Table 6. Band gap of some solids
Material	E_g (eV)
BaTi(PO4)2	3.8
BaHg	0
Ba2GaSe4	1.63
Ba2BiInSe5	1.4
Ba2ZnS3	3.18
Ba3GeTeS4	2.5